{"formula": "GeO2 (P42/mnm, powder, 298 K): Enthalpy of transition at 298 K from quartz-type (hexagonal, P3221) to rutile-type (tetragonal) GeO2, H(rutile) minus H(quartz), per mole of GeO2; negative means rutile lies lower (uncertainty 0.34 kcal/mol)", "source": "experimental", "value [kcal/mol]": -6.08}
{"formula": "InP (F-43m): Mixing-enthalpy interaction parameter Omega = dH_mix/[x(1-x)] of disordered zinc-blende In(1-x)Ga(x)P at x = 0.5, per mole of cation-anion pairs, relative to InP and GaP; positive means endothermic mixing. Indirect, from a fit to measured liquidus and solidus lines (first of four quoted experiments)", "source": "experimental", "value [kcal/mol]": 3.4}